Measured properties

formula	value (measured) [eV]
Au (Fm-3m, powder): Formation enthalpy of one Au monovacancy in gold, fitted to the excess thermal expansion of the unit cell up to the melting point (positive: energy is needed to create the vacancy); uncertainty 0.2 eV	0.9